Experimental results

As measured, Fe2O3 (R-3c, 298.15 K) is found to have a standard entropy of 87.4 J/(mol K). As measured, CuAsS (Pnma, 298 K) is found to have a standard entropy of 109 J/(mol K). As measured, MoS2 (P63/mmc, 298.15 K) is found to have a standard entropy of 62.61 J/(mol K). H3BO3 (P-1, 298.15 K) was studied experimentally, and its standard entropy equals 90.02 J/(mol K). As measured, ZnSO4 (Pnma, 298.15 K) is found to have a standard entropy of 110.5 J/(mol K). As measured, CdS (P63mc, 298.15 K) is found to have a standard entropy of 72.18 J/(mol K). Nd2O3 (P-3m1, 298.15 K) was studied experimentally, and its standard entropy equals 158.6 J/(mol K). As measured, MgSiO3 (Pnma, 298.15 K) is found to have a standard entropy of 57.9 J/(mol K).